Gap
- HfZn2: 0 eV
- Ba2Hf0.96Zr1.04S6: 1.92 eV
- K4Hf3Se14: 2.02 eV
- neodymium hafnium oxide: 5.0 eV